Band-gap energy
- Cs2SnBr4.25Cl1.75: 3.33 eV
- cesium: 0 eV
- CsHf0.5W1.5O6: 3.5 eV
- CsPbBrCl2: 2.88 eV